GdBrH2's gap is 2.66 eV. For C14H10, the gap is approximately 3.9 eV. For YH3, the gap is approximately 2.45 eV. Going from Mg2NiH4 to H2, the gap rises from 1.68 eV to 15.0 eV. The gap in C22H14 (P-1) amounts to 1.78 eV. What is the gap of In(OH)3? It is 5.15 eV. Consider Ge2Sb2Te5, which has a gap of 0.5 eV. Take the gap of Li2Ga2GeS6 to be around 3.51 eV. Ge3Bi2Te6 is a narrow-gap material with a gap of 0.24 eV.